How wide is the band gap in Mn15Si26? It's about 0.7 eV. MnAs is a metallic conductor, and has no band gap. Y2NiMnO6 has a 1.68 eV band gap. PrMnO3 is a semiconductor whose band gap is 1.0 eV. MnPS3 is characterized by a band gap of 3.0 eV. The band gap of Cu2.05Mn0.98Sn0.99Se4 is 1.21 eV.